| Material | Bandgap (eV) |
|---|---|
| BaHf0.64Zr0.36S3 | 1.96 |
| BaAl2B2O7 | 6.19 |
| BaHf0.365Zr0.635S3 | 1.89 |
| Ba4Ge3S9Cl2 | 2.91 |
| BaS | 3.8 |
| BaIn2Se4 | 2.62 |
| Sr0.98Ba0.02SnO3 | 3.97 |
| BaFe4As12 | 0 |
| BaCu3GaS4 | 2.2 |
| BaZr0.8Sn0.2O3 | 4.5 |